TbV2BiO8 possesses a gap of about 2.62 eV. The gap of Cs2NaBiCl6 is 3.42 eV. What is the gap of YbV2BiO8? It is 2.6 eV. For CsBiC4, the gap is zero. What is the gap of GdFe2BiO6? It is 1.8 eV. BiBr0.5I0.5 has a gap of 0.1 eV. Cs3Sb1.7Bi0.3Cl9 possesses a gap of 2.85 eV. Consider BiOBr, which has a gap of 2.75 eV. AgPbBiSe3 and Bi12SiO20 have gaps of 0.48 and 3.25 eV, respectively.